| Compound | E_g (eV) |
|---|---|
| CsNdNb₂O₇ | 3.64 |
| Cs₃AuP₂Se₈ | 2.24 |
| Cs3Bi1.34Sb0.66Br9 | 2.49 |
| CsHgBr₃ | 3.0 |
| Cs₂HgSe₂ | 2.9 |
| Cs₂Cd₃Te₄ | 2.45 |
| Cs₂SnS₁₄ | 2.44 |
| dicesium telluride | 3.3 |
| CsSbS₆ | 2.25 |
| CsCdAuS₂ | 3.06 |